Table 7. Forbidden gap of some solids
Material	Eg (eV)
RhTh	0
Ce5Rh4	0
LuRh4B4	0
RhSe3	0.7